The band gap of W5SiB2 is 0 eV, as it is metallic.

Another example is Si2Sb2Te5, with a band gap of 0.62 eV.

For MgSiO3, the band gap is 8.8 eV.

For CdSiP2, E_g = 2.2 eV.

YbCu2Si2 has no band gap: it is a metal.

Al4SiO8 is an insulator whose band gap is 7.7 eV.

Mg0.457Mn0.543SiN2 is a wide-gap material with a band gap of approximately 3.6 eV.

SrSi2O2N2 is characterized by a band gap of 5.88 eV.

Another example is SiC (α), with a band gap of 3.0 eV.

The band gap of CeRhAl4Si2 is 0 eV, as it is metallic.